The gap of UBi2 is 0 eV, as it is metallic.

Sb0.4Bi0.6SeI possesses a gap of 1.34 eV.

Sr0.5Rb0.5BiO3 has a gap of 0 eV. It is a metal.

The valence and conduction bands of K0.5Bi0.5TiO3 are separated by approximately 3.01 eV.

What is the gap of Bi3Sr? It has none, as it is a metal.

BaZnBi2 has a gap of 0 eV. It is a metal.

What is the gap of Bi2Pb? It has none, as it is a metal.

BaFMgBi (E_g = 0.9 eV) is a semiconductor.

CsBi4Te6 is a narrow-gap material. Its gap is 0.1 eV.

BiFeWO6's gap is 2.35 eV.